The accepted value for the band gap of Ag₂SnSe₃ is 0.81 eV. Ag₂BaGeS₄ has a 2.12 eV band gap. Ag₂ZnSiS₄ is characterized by a band gap of 3.28 eV. Ag₂GeS₃ ($E_g$ = 1.98 eV) is a semiconductor. K₃AgSn₃Se₈ is a semiconductor. Its band gap is around 1.8 eV. RbAgSe₄ is characterized by a band gap of 1.58 eV. AgBi₂ has no band gap: it is a metal. Consider Ag₂BaGeSe₄, which has a band gap of 1.57 eV. The valence and conduction bands of AgTlS₂ are separated by 1.1 eV. For Ag₂SO₄, $E_g$ = 3.86 eV.